Bandgap
- Bi₂TeSe₂: 0.25 eV
- CsInSe₂: 2.81 eV
- Cd₄SiSe₆: 1.95 eV
- Ta₂Se: 0 eV
- ZnSc₂Se₄: 1.35 eV
- Cd₃Se₃O₁₀: 4.39 eV